CuLa3GeSe7
Band-gap energy: 2.0 eV

Co2MnGe
Band-gap energy: 0 eV

MgGeO3
Band-gap energy: 5.68 eV

CeTiGe
Band-gap energy: 0 eV